{"formula": "C32H40N2S2 (P-1, 100 K)", "source": "measured", "unit cell": "c = 11.978 Å"}
{"formula": "Ba2PrPaO6 (Fm-3m, powder)", "source": "measured", "unit cell": "a = 8.862 Å"}
{"formula": "RbS (R-3m)", "source": "measured", "unit cell": "a = 5.158 Å, c = 10.257 Å, 39.38 Å³ per atom"}
{"formula": "Fe3Sn (P63/mmc, powder)", "source": "measured", "unit cell": "a = 5.464 Å, c = 4.353 Å"}
{"formula": "RhSbS (P213)", "source": "measured", "unit cell": "a = 6.028 Å"}
{"formula": "NH4Hg2SCl3O3 (Cmc21)", "source": "measured", "unit cell": "a = 5.962 Å, b = 22.247 Å, c = 6.958 Å"}
{"formula": "Na2In2GeS6 (Cc, 293 K)", "source": "measured", "unit cell": "25.07 Å³ per atom"}
{"formula": "MgH22SO15 (P-1, powder, 250 K)", "source": "measured", "unit cell": "a = 6.751 Å, b = 6.815 Å, c = 17.292 Å"}